The band-gap energy is 1.29 eV for Cs2SnI5.28Br0.72, 0 eV for CeSn3, 4.9 eV for gadolinium stannate (Gd2Sn2O7), 2.66 eV for K2Ag2SnS4, 2.92 eV for CsInSnS4 and 0.7 eV for zinc tin arsenide (ZnSnAs2).